The band gap is 0 eV for BaPb0.75Bi0.25O3, 0.35 eV for BaGa2Sb2, 0 eV for Ba2Pt9B6, 1.6 eV for Ba2LaBiO6, 1.56 eV for BaHgSe2, 0.97 eV for Ba3SnSb2Se8, 0 eV for BaPtP, 1.45 eV for Ba2As2Se5, 1.6 eV for Ba3Ta2Se9 and 0 eV for BaC6.